Some typical values of the band-gap energy are 5.49 eV for Y3GaO6, 3.9 eV for Ba5Ta4O15, 3.2 eV for PGO, 9.0 eV for boric oxide (B2O3), 3.8 eV for lanthanum dititanate (La2Ti2O7) and 1.54 eV for Li2CuMo2O8.